Bandgap
- Sr2SnSe3F2: 2.24 eV
- SrO: 5.8 eV
- Sr3SbN: 1.15 eV
- SrLa2Ti3O10: 3.14 eV